[experimental] Cr0.96Mo0.04Si2 (P6222, 97% dense): unit cell = a = 4.44 Å, c = 6.374 Å
[experimental] NaFe2Mo3O12 (P-1, 293 K): unit cell = 14.33 Å³ per atom
[experimental] KH2C4N3O (P21/c, 298 K): unit cell = 13.88 Å³ per atom
[experimental] NdV2IO9 (Pbcm, 100 K): unit cell = a = 6.986 Å, b = 14.422 Å, c = 7.224 Å, 14.00 Å³ per atom
[experimental] P4S3 (Pnma): unit cell = a = 10.456 Å, b = 9.548 Å, c = 13.625 Å, 24.29 Å³ per atom
[experimental] MnCr4CoO8 (Fd-3m, 295 K): unit cell = a = 8.385 Å
[experimental] SbO2 (Fd-3m): unit cell = a = 10.24 Å, 11.18 Å³ per atom
[experimental] Cu0.139Pt0.861 (Fm-3m): unit cell = a = 3.891 Å
[experimental] GdRh3B (Pm-3m, powder, cubic perovskite, 300 K): unit cell = a = 4.173 Å
[experimental] HoH9C4N2O8 (Pca21, 290 K): unit cell = a = 18.3 Å, b = 6.585 Å, c = 7.582 Å, 9.52 Å³ per atom
[experimental] C12H8Br2HgN6 (P-1, 298 K): unit cell = 12.92 Å³ per atom
[experimental] NbN (Fm-3m): unit cell = a = 4.391 Å
[experimental] Ba6Nd2Ti4O17 (P63/mmc): unit cell = a = 5.993 Å, c = 29.929 Å, 16.05 Å³ per atom
[experimental] Cs3Ho2Br9 (R-3c): unit cell = a = 13.467 Å, c = 19.09 Å, 35.69 Å³ per atom
[experimental] Ce3SnN (Pm-3m, powder): unit cell = a = 5.011 Å
[experimental] NaPH7O6 (C2/c): unit cell = 9.38 Å³ per atom
[experimental] La2Co2Se2O3 (I4/mmm, powder): unit cell = a = 4.072 Å
[experimental] Sn0.960Pd2.007Au0.033 (Pnma): unit cell = a = 5.639 Å, b = 4.303 Å, c = 8.09 Å
[experimental] NdSi2Rh2 (I4/mmm): unit cell = a = 4.059 Å, c = 10.003 Å, 16.48 Å³ per atom
[experimental] La2P2AuO (C2/m): unit cell = a = 15.373 Å, b = 4.274 Å, c = 10.092 Å
[experimental] YbH16C6O11 (P-1, 100 K): unit cell = 8.94 Å³ per atom
[experimental] Fe2TeSe (P4/nmm): unit cell = a = 3.801 Å, c = 5.998 Å
[experimental] Sr2MgMoO6 (P-1): unit cell = 12.27 Å³ per atom
[experimental] C15H17 (P-1, 293 K): unit cell = 9.25 Å³ per atom